Laboratory data

Task: give the experimental result for Lu2Mo3Si4 (Pnma, 295 K).
Answer: unit cell a = 6.65 Å, b = 12.78 Å, c = 6.87 Å